Table 4. Band gap of some solids
Material	E_g (eV)
barium yttrium niobate	3.8
neodymium sesquioxide (Nd2O3)	4.6
Ce2TeO2	2.1
Rb1.56Ni0.78Ti7.22O16	2.45
C30H38N2O2S2	2.52
CuBi2O4	1.75
barium indate (Ba2In2O5)	2.94
thulium sesquioxide (Tm2O3)	5.4
LaMg0.6667Ta0.3333O3	4.6
divanadium trioxide	0.6